Bandgap
- gallium monoselenide (GaSe): 2.05 eV
- MgGa2Se4 (I-4): 2.96 eV
- SrZnSiSe4: 1.93 eV
- CuIn2Se3.5: 1.22 eV
- SnS1.25Se0.75: 1.71 eV
- RbPbPSe4: 2.07 eV
- lithium aluminum selenide (LiAlSe2): 3.6 eV
- Na2ZnSe2: 2.9 eV
- CuIn5Se8: 1.32 eV
- mercury gallium selenide (HgGa2Se4): 1.95 eV